Consider BaHf0.54Zr0.46S3, which has a band gap of 1.94 eV.

HfGeTe₄ possesses a band gap of around 0.6 eV.

How wide is the band gap in C₁₀H₈? It's 5.0 eV.

The accepted value for the band gap of Cs₂HgSe₂(H₂O)₂ is 2.4 eV.

LuH₂ is a metallic conductor, and has no band gap.

Ba1.812H2.618Br possesses a band gap of approximately 3.1 eV.